Experimental results

[measured] CoAsS (Pca21): Vickers hardness = 12.2 GPa
[measured] CrB2 (P6/mmm): Vickers hardness = 15.8 GPa
[measured] Mg2.99Y0.01Sb2 (P-3m1, 95% dense, load 9.8 N): Vickers hardness = 0.62 GPa
[measured] Tl9.6Sm0.4Te6 (I4/mcm, load 0.196 N): Vickers hardness = 1.17 GPa